Some typical values of the energy gap are 4.0 eV for strontium pyroantimonate, 0 eV for lanthanum diantimonide, 0.8 eV for CdGa4Sb4Te and 0.24 eV for Mg3Sb1.1Bi0.9.